Table 4. Band gap of some solids
Material	Eg (eV)
Pb₉As₄S₁₅	1.6
PbVO₃Cl	2.25